Values from experiment

compound	bulk modulus (experimental) [GPa]
NiH (Fm-3m, powder, gamma2, fcc metal lattice with octahedral H (rocksalt), 300 K)	191
CrP4 (C2/c, powder)	132.3
CsI3 (Pnma)	5
WB4 (P63/mmc, hexagonal hP10, 295 K)	262.5
ErVO4 (I41/a, powder)	158
As2Te3 (R-3m, powder, 295 K)	37
LiSc0.995Cr0.005SiO4 (Pnma, olivine, 300 K)	118
Ge2TeSe (R3m)	43
Eu2O3 (Ia-3, powder)	115
TiNiSn (F-43m)	124.9
TaN0.927 (P-6m2)	369
Zn(CN)2 (Pn-3m, powder, cubic, head-to-tail disordered cyanide, 75 K)	38.8
Cr3Te4 (C2/m, powder)	43
BS (R-3m, powder, rhombohedral r-BS, 300 K)	42.2
LiH (Fm-3m)	32.4
Ba2YCu3O7 (Pmmm, powder, 0 K)	106
GaTe (C2/m)	30
SnBi2Te4 (R-3m, powder)	35
Mg0.73Fe0.27O (Fm-3m, 300 K)	154
NaF (Fm-3m)	45.7
CoFe2O4 (Fd-3m)	185.7
Pr2Ir2O7 (Fd-3m, powder, pyrochlore, 300 K)	181.2
Fe1.05Te (P4/nmm, powder, tetragonal PbO-type (T phase), 300 K)	31.3
ScF3 (Pm-3m, powder, 290 K)	61